| Compound | Band-gap energy (eV) |
|---|---|
| KGd(WO4)2 | 4.3 |
| Gd2TiZnO6 | 3.8 |
| Gd3WO6Cl3 | 3.65 |
| Gd2CCl2 | 0.39 |